Laboratory data

Co (Fm-3m): Mean electron count per atom at which the 0 K saturation moment of metastable fcc Co-Cu solid solutions, which falls as Cu is added, approaches zero (pure Co is 27 and pure Cu 29, so about 90 at.% Cu) | measured | value 28.8 electrons per atom